composition, source, value [excess Co atoms per Hf]
"HfCo2 (Fd-3m): Cobalt excess δ in single-phase C15 HfCo2+δ above which ferromagnetic order appears (that is, from about HfCo2.8; samples with less excess Co are not ferromagnetic)", measured, 0.8